CsCu2Br3
Band gap: 3.89 eV

Cs4PbCl6
Band gap: 4.37 eV

Cs2ZnSn3Se8
Band gap: 2.12 eV

Cs2AgF4
Band gap: 2.2 eV

CsGaS3
Band gap: 2.78 eV

Cs2SnCl4.25Br1.75
Band gap: 3.77 eV